For SrCdGeS4, Eg = 2.6 eV. Take the band gap of Ag2BaSnS4 to be 1.88 eV. La2S3 is known to have a band gap of about 2.8 eV. Going from TaCuS3 to Ag2CdSiS4, the band gap rises from 1.24 eV to 2.56 eV. For Tl4SiS4, the band gap is around 2.2 eV. How wide is the band gap in SrCuSF? It's around 3.1 eV. ZnS0.5Te0.5 and Li2CdGeS4 have band gaps of 2.36 and 3.15 eV, respectively. Consider MgYb2S4, which has a band gap of about 2.5 eV.